- Mg2Mn(PO4)2 (P21/c, powder): unit cell (experimental) a = 5.113 Å
- C4H10O3S (P21/c, 150 K): unit cell (experimental) 8.80 Å³ per atom
- Ti4MnBi2 (I4/mcm): unit cell (experimental) c = 4.978 Å
- KYbF4 (P32, 293 K): unit cell (experimental) a = 13.754 Å, c = 9.891 Å, 15.00 Å³ per atom
- Fe3CoNi (Im-3m): unit cell (experimental) a = 2.862 Å
- CsCoPO4 (P21/c): unit cell (experimental) 16.73 Å³ per atom
- YCuIn0.63Al0.37 (P-62m): unit cell (experimental) a = 7.34 Å
- Cu (Fm-3m): unit cell (experimental) a = 3.615 Å, 11.81 Å³ per atom
- As (R-3m, 299 K): unit cell (experimental) a = 3.76 Å, c = 10.547 Å, 21.52 Å³ per atom
- C8H9N3O2S2 (P-1, 293 K): unit cell (experimental) a = 7.377 Å, b = 8.17 Å, c = 8.548 Å
- K2ZnCr4H4O16 (P-1): unit cell (experimental) 13.58 Å³ per atom
- Cu2V2O7 (Fdd2, powder, alpha, orthorhombic): unit cell (experimental) a = 8.402 Å, b = 20.67 Å, c = 6.444 Å
- CrCu13Ge3S16 (P-43n, 293 K): unit cell (experimental) a = 10.552 Å, 17.80 Å³ per atom
- CaAlO2F4 (P-1): unit cell (experimental) 13.34 Å³ per atom
- Na2H6PtO6 (P-3): unit cell (experimental) a = 5.831 Å, c = 4.755 Å, 9.33 Å³ per atom
- Rb2GeF6 (P-3m1): unit cell (experimental) a = 5.82 Å, c = 4.79 Å
- KVSO6 (P212121, powder): unit cell (experimental) a = 5.477 Å, b = 8.263 Å, c = 11.1 Å
- CuCd2GaSe4 (F-43m): unit cell (experimental) a = 5.825 Å
- Mn3Cu0.5Rh0.5N0.87 (Pm-3m, 10 K): unit cell (experimental) a = 3.926 Å
- TiF3 (R-3c): unit cell (experimental) a = 5.434 Å, c = 13.642 Å, 14.53 Å³ per atom
- NdGeBO5 (P21/c): unit cell (experimental) 11.85 Å³ per atom
- Eu3Ga8 (Immm): unit cell (experimental) a = 4.375 Å, b = 4.408 Å, c = 25.85 Å, 22.66 Å³ per atom
- EuPd2 (Fd-3m): unit cell (experimental) a = 7.763 Å
- PH5NO4 (P21/c): unit cell (experimental) 8.64 Å³ per atom